For Ca₂V₂O₇, the band gap is 2.67 eV. For CaPd₂P₂, the band gap is zero.